RbFe2S3 (Cmcm, powder) by measurement -> unit cell a = 9.218 Å, b = 11.203 Å, c = 5.443 Å
Sr2FeTaO6 (Pnma, 280 K) by measurement -> unit cell b = 7.927 Å
Li8Sm7Ge10 (Cmmm, 200 K) by measurement -> unit cell a = 6.815 Å, b = 33.041 Å, c = 4.369 Å, 19.68 Å³ per atom
Sr21Cd4Bi18 (C2/m, 120 K) by measurement -> unit cell 34.64 Å³ per atom
Cd2Se2C3H10N2 (Cmc21, powder) by measurement -> unit cell a = 20.666 Å, b = 6.89 Å, c = 6.751 Å
Fe2P2H4O9 (P21/c, 297 K) by measurement -> unit cell 9.85 Å³ per atom
HgSb4S8 (C2/c) by measurement -> unit cell 24.23 Å³ per atom
Cs3BP2 (C2/c) by measurement -> unit cell 36.78 Å³ per atom